YMoB₄
Bandgap: 0.28 eV

Y₄GaSbS₉
Bandgap: 2.06 eV

CFe₂Si₂Y₂
Bandgap: 0 eV

Y₃Fe₅O₁₂
Bandgap: 2.8 eV